{"formula": "Gd2Zr2O7 (Fm-3m)", "source": "measured", "unit cell": "a = 5.267 Å"}